Ga2.68Ge0.32Fe (P42/mnm) by measurement -> saturation moment per atom 0.054 μB